The band gap is 1.4 eV for CuTeBr, 1.35 eV for InSb2Se4Br, 2.0 eV for CuSe3Br, 2.13 eV for InBr, 1.64 eV for Mo6S3Br6 and 2.58 eV for C16H22Br6F2N2Sn.